Band gap
- Lu0.5Tb0.5VO4: 3.0 eV
- rubidium metavanadate: 3.1 eV